| Crystal | Bandgap (eV) |
|---|---|
| Pb2.2Sn0.8O4 | 2.5 |
| KPb₂Cl₅ | 4.79 |